The valence and conduction bands of LiLaMgWO6 are separated by 3.7 eV.

Sr2MgSi2O7 possesses a bandgap of around 7.0 eV.

The bandgap is 5.68 eV in MgGeO3, against 0.28 eV in Mg3Sb1.5Bi0.5.